RbIO₃
Forbidden gap: 4.0 eV

RbTaGeS₅
Forbidden gap: 1.92 eV

Rb₇Sb₃Cl₁₆
Forbidden gap: 3.27 eV

RbGeCl₃
Forbidden gap: 3.9 eV